YH3
Band gap: 2.45 eV

SrAlSiH
Band gap: 0.63 eV

(NH4)2PtI6
Band gap: 1.36 eV

C5H6IN3O2
Band gap: 2.53 eV

Ba1.724H2.447Cl
Band gap: 3.1 eV

SiHO0.14
Band gap: 2.47 eV